Na8Si46 has a band gap of 0 eV. It is a metal. BaSi2 is a semiconductor whose band gap is about 1.3 eV.